Table 8. Band gap of some solids
Material	Eg (eV)
HgBi2S4	1.41
HgGa2S4	2.84